It takes around 1.92 eV to lift an electron across the energy gap of RbTaGeS5.

With an energy gap of 1.29 eV, RuS1.92 is a semiconductor.

The energy gap of Bi2S3 is 1.3 eV.

How wide is the energy gap in Cs2Ag2SnS4? It's approximately 2.72 eV.

With an energy gap of 2.41 eV, Gd4GaSbS9 is a semiconductor.

LaS0.513Se0.487F (E_g = 2.35 eV) is a semiconductor.

AgAsS2 has a 2.08 eV energy gap.

With an energy gap of 1.25 eV, RuS1.90 is a semiconductor.

The valence and conduction bands of Pb4SCl6 are separated by around 2.5 eV.

Consider AgInS2 (chalcopyrite), which has an energy gap of around 1.9 eV.